Cs2SnCl6
Band gap: 3.9 eV

Cs2InAgBr6
Band gap: 2.36 eV